Measured properties

NaYbSe2 (R-3m, 298 K) by measurement -> unit cell a = 4.057 Å
SrZnSe2O6 (P21/c, 293 K) by measurement -> unit cell 15.53 Å³ per atom